What is the band gap of Na2HC3N3O3? It is 5.06 eV. The valence and conduction bands of Cu2PHO5 are separated by 3.2 eV. How wide is the band gap in C16H24Br2Cl2CuN2? It's around 2.09 eV. Pb0.94Ge0.06Se has a band gap of about 0.28 eV.